Laboratory data

compound	transition pressure (lab-measured) [GPa]
Cd(GaS2)2 (I-4, to a defect NaCl type, at room temperature, by x-ray diffraction, on a powder)	19
PbF2 (Fm-3m, roughly, to the orthorhombic cotunnite type, by Raman spectroscopy)	0.5